Reported measurements

[lab-measured] Li2Cu(WO4)2 (P-1, at 1.5 K, by neutron diffraction, on a polycrystal, for Cu): ordered moment = 0.65 μB
[lab-measured] SrFe2Se2O (Pmmn, powder, for Fe, 10 K): ordered moment = 3.5 μB